Table 7. Band gap of some solids
Material	Eg (eV)
Yb₂S₃	2.38
Cu₃HoS₃	1.65
Ba₂As₂S₅	2.02
Cu₂S (chalcocite)	1.2
Al₂S₃	4.1
LaS0.813Se0.187F	2.53